Band gap
- Na₂MnGe₂Se₆: 1.93 eV
- Mn₃Si: 0 eV